Band-gap energy
- Pt3Y7: 0 eV
- diyttrium tricarbide (Y2C3): 0 eV
- YBa2Cu3O6: 1.7 eV
- Cs2NaYI6: 3.65 eV